Table 2. Bandgap of some solids
Material	Eg (eV)
LaFe0.5Mo0.5O3	2.03
La3Ir4Sn13	0
LaMg2	0
IrLaSi2	0
RbLaTa2O7	3.88
LaOI	4.82
LaRhO3	1.6
KLaTiO4	4.09
LaSi	0
La3SnGa5O14	4.6